Lu0.99Nd0.01AlO3 (Pnma) by measurement -> unit cell c = 5.1 Å
TlNi2Se2 (I4/mmm) by measurement -> unit cell a = 3.888 Å, c = 13.413 Å, 20.28 Å³ per atom